Measured properties

[measured] TbNi3Ga2 (P6/mmm, 30 K): unit cell = a = 8.702 Å, c = 4.117 Å